Potassium pentadecaphosphide (KP15) exhibits a forbidden gap of approximately 1.8 eV. The forbidden gap of K4Ce2Ta10O30 is 2.3 eV. KHfCuS3 is known to have a forbidden gap of 1.7 eV. With a forbidden gap of approximately 3.54 eV, potassium tetratitanate is a wide-gap material. The forbidden gap in Cs2KBiCl6 amounts to 3.35 eV. The forbidden gap in KCuCe2S6 amounts to 1.8 eV. With a forbidden gap of 0.65 eV, KSnAs is a semiconductor. K2FeGe3Se8 is a semiconductor whose forbidden gap is 1.95 eV. K2HC3N3O3 has a forbidden gap of around 4.94 eV. It takes 2.1 eV to lift an electron across the forbidden gap of KGaSnS4.